Some typical values of the band gap are 1.4 eV for MoWS4, 2.08 eV for cerium fluorosulfide, 1.87 eV for Ag2PbSiS4 and 3.61 eV for SrCdSiS4.